What is the gap of V₃Pt? It has none, as it is a metal. Li₃VO₄ has a 3.87 eV gap. The conduction band of TmVO₄ lies approximately 3.7 eV above its valence band. Consider ScV0.2P0.8O4, which has a gap of about 4.18 eV. The gap of VBe₁₂ is 0 eV, as it is metallic. The conduction band of ScV0.1P0.9O4 lies approximately 4.24 eV above its valence band. V₃Pb is a metallic conductor, and has no gap. Rb₂LiVO₄ is a wide-gap material. Its gap is approximately 3.8 eV. The conduction band of BaTa₂V₂O₁₁ lies about 2.36 eV above its valence band. V₃N is a metal, with no gap.